AgSb0.3Bi2.7S5 is a semiconductor. Its bandgap is about 0.6 eV. With a bandgap of about 1.5 eV, Pb9Sb8S21 is a semiconductor. For TlSbP2Se6, E_g = 1.68 eV. SbF3 exhibits a bandgap of 4.3 eV.